Table 6. Band-gap energy of some solids
Material	E_g (eV)
Dy2O3	5.0
GdNbO4	4.93
BaMoO4	4.43
Ag2WO4	3.21
Ni2Mo3O8	1.7
Bi2ZnOB2O6	3.03